How wide is the bandgap in yttrium oxide fluoride (YOF)? It's around 7.2 eV.

Going from lanthanum(III) molybdate to Mg(SbO3)2, the bandgap rises from 3.6 eV to 4.05 eV.

The accepted value for the bandgap of calcium oxide (CaO) is 7.0 eV.